$E_g$(LiNb0.25Ta0.75O3) = 4.18 eV.

Ti75Nb25 is a metallic conductor, and has no band gap.

Nb3B4 is a metal, with no band gap.

The conduction band of chromium niobate lies 2.39 eV above its valence band.

Another example is niobium(V) bromide, with a band gap of approximately 2.0 eV.

Zr0.75Nb0.25B2 is a metal, with no band gap.

Ti70Nb30 has a band gap of 0 eV. It is a metal.

The conduction band of strontium pyroniobate (Sr2Nb2O7) lies 3.9 eV above its valence band.

For Nb5GaSn2, the band gap is zero.

Scandium niobate (ScNbO4) has a band gap of around 4.8 eV.